| Material | Eg (eV) |
|---|---|
| Lu₂CoGa₈ | 0 |
| MnFeCoGe | 0 |
| Co₉S₈ | 0 |
| FeCo | 0 |
| Co0.6Zn0.4Fe2O4 | 1.32 |
| EuCo₂P₂ | 0 |